Some typical values of the band gap are 1.57 eV for Ag₂BaGeSe₄, 0 eV for Y₅Ge₃, 2.6 eV for Na₂GeSe₃ and 1.59 eV for Cu₂GeS₃.